Experimental results

By experiment, one obtains for Sr2MnGe2O7 (P-421m, powder, diffuse reflectance) a band gap of 3.5 eV.

Measurements on KBr (Fm-3m, threshold of recombination-luminescence excitation) yield a band gap of 7.3 eV.

By experiment, one obtains for Sr3BiN (Pm-3m, powder, diffuse reflectance) a band gap of 0.89 eV.

By experiment, one obtains for PbI2 (P-3m1, a direct gap, at about 4 K, from the exciton series) a band gap of 2.55 eV.